formula & method & value [cm-1] \\
\hline
CaSe (Fm-3m): Photon energy of the A excitation band (1S0 to 3P1, 6s2 to 6s6p) of Bi3+ dopants in CaSe, an absorption that Bi adds below the host's band edge; Bi amount not stated & experiment & 22100 \\
Ga2O3 (R-3c, 77 K): Wavenumber of the main O-H stretching line in alpha-Ga2O3 implanted with about 1e20 H per cm3, at 77 K; no line polarised mainly along c was seen. The authors assign it to H bonded to O beside a Ga vacancy, not to H on an O site & experiment & 3269 \\